In0.91Ga0.09As is a narrow-gap material whose band gap is 0.47 eV.

Ga1.04In0.96P2's band gap is 1.9 eV.

Ga1.2In0.8O3 exhibits a band gap of around 3.82 eV.

Another example is Ga(IO₃)₃, with a band gap of about 3.94 eV.